Ba₂YGaTe₅ exhibits a band gap of 1.08 eV. GaP0.2As0.8's band gap is 1.65 eV. The valence and conduction bands of gallium telluride are separated by 1.66 eV. Another example is BGSe (BaGa₄Se₇), with a band gap of about 2.64 eV. Thallium gallium diselenide is characterized by a band gap of 1.93 eV. CdGa₂S₂Se₂ ($E_g$ = 2.67 eV) is a semiconductor. Mn₃Ga has no band gap: it is a metal. Ga2Se1.2Te1.8 exhibits a band gap of 1.3 eV. Cd₂GaAgS₄ exhibits a band gap of around 2.28 eV. CeGa₂ is metallic, so its band gap is 0 eV.